Values from experiment

compound, source, value [GPa]
"HfN (Fm-3m, powder): Resistance of the cell volume to pressure, as the zero-pressure bulk modulus B0 = -V dP/dV (positive: the volume shrinks as pressure rises)", measured, 260
"CeO2 (Fm-3m, powder, cubic fluorite): onset of cubic fluorite to orthorhombic transition on compression", measured, 26
"NaFe2As2 (I4/mmm, powder, ThCr2Si2-type tetragonal to collapsed tetragonal, 300 K): tetragonal to collapsed tetragonal, isostructural", measured, 4
"(NH4)2PtI6 (C2/c, monoclinic C2/c): semiconductor to metal transition from sign change of dR/dT", measured, 14.2
"GeO2 (P42/mnm, powder): Pressure above which the two apical Ge-O bonds of rutile-type GeO2, which compress faster, become shorter than the four equatorial Ge-O bonds", measured, 7
"TePb (Fm-3m, powder): Pressure at which PbTe transforms to the CsCl-type (Pm-3m) structure on compression; it is reached from rocksalt through an intermediate orthorhombic Pnma phase that forms at 6.6 GPa", measured, 18.4
"CdS (P63mc, powder): Zero-pressure bulk modulus B0 of rocksalt CdS, the high-pressure phase (the modulus itself, not a difference). It is higher than the experimental 62 GPa quoted for wurtzite CdS in the same paper", measured, 86.7
FeSe (P4/nmm): tetragonal to orthorhombic, measured, 12
"GaN (P63mc, 1420 K): Pressure at which wurtzite GaN transforms to the rocksalt structure when heated to 1420 K, against about 47 GPa at 300 K: heating lowers the transition pressure", measured, 42
"PbWO4 (I41/a, powder, scheelite, 300 K): scheelite to fergusonite", measured, 9.1
"BN (R3m, 295 K): Approximate pressure at which rhombohedral BN begins to transform to cubic zinc-blende BN on compression at room temperature (observed onset, not the equilibrium pressure; complete above 20 GPa)", measured, 8
"PbTe (Fm-3m, powder, NaCl-type to Pnma, 293 K): NaCl-type to orthorhombic Pnma", measured, 6.8
"Bi2Te3 (R-3m, 295 K): Pressure at which the low-energy infrared reflectance of Bi2Te3 jumps by 80%, taken as loss of the band gap when semiconducting R-3m (absorption edge still near 120 meV at 6 GPa) transforms to the metallic C2/m beta phase on compression", measured, 7
"InSe (R3m, 3-layer polytype): Approximate hydrostatic pressure at which the fundamental gap changes from direct to indirect, as a ring-shaped secondary valence-band maximum rises above the maximum at Z", measured, 2
PdS2 (Pbca): Approximate applied pressure at which layered orthorhombic (Pbca) PdS2 transforms to the cubic pyrite-type structure on compression; Pbca is the stable form at ambient pressure and pyrite the high-pressure form, measured, 16
"TiOBr (Pmmn, powder, orthorhombic layered oxyhalide, ambient-pressure phase, 300 K): Pmmn to unresolved high-pressure structure", measured, 14
"SmNiO3 (P21/c, powder, perovskite, mixed orthorhombic/rhombohedral to mostly rhombohedral R-3c, 20 K): gradual onset of primarily rhombohedral R-3c region at 20 K, break in Ni-O contraction", measured, 31
"LaMnO3 (Pnma, orthorhombic perovskite, 300 K): pressure-induced insulator to bad metal transition", measured, 32
Al (Fm-3m): Pressure at which the hcp phase first appears on static compression of fcc Al (fcc and hcp coexist from 198 to 240 GPa), measured, 198
"MoTe2 (P63/mmc, 2H hexagonal): semiconductor to metal transition of 2H phase", measured, 15
"HfV2O7 (Pa-3, powder): Shrinkage of the cell under hydrostatic pressure (not biaxial strain), given as the bulk modulus -V dP/dV at zero pressure; Birch-Murnaghan fit to the cubic low-pressure phase, with K' = 4.0", measured, 12.8
"Bi2TeSe2 (R-3m, powder): pressure at which the rhombohedral R-3m phase begins to turn into the seven-fold monoclinic C2/m phase, on compression at room temperature", measured, 10.5
"TiClO (Pmmn, powder, 300 K): Inverse linear compressibility -dp/dln(c) of the layer-stacking c axis of TiOCl under hydrostatic pressure, not biaxial strain; zero-pressure value from a fit up to 8 GPa at 300 K, uncertainty 7 GPa; positive means the axis shortens under pressure", measured, 30
"TaP (I41md): Pressure at which I41md TaP begins to transform to the WC-type (P-6m2) phase on compression (approximate onset, not an equilibrium pressure; the WC-type phase is kept after release to ambient pressure)", measured, 70